What is the band gap of Ge5La? It has none, as it is a metal.

Tl2CdGeSe4 is characterized by a band gap of 1.71 eV.

Mg2GeSe4 is a semiconductor with a band gap of approximately 2.02 eV.

The band gap of Hf2Ge is 0 eV, as it is metallic.